Some typical values of the band gap are 1.32 eV for Dy4O4Se3, 1.82 eV for TiSnO3, 4.84 eV for RbH3(SeO3)2, 3.17 eV for lead selenite (PbSeO3), 3.7 eV for thulium orthovanadate and 5.4 eV for thulia.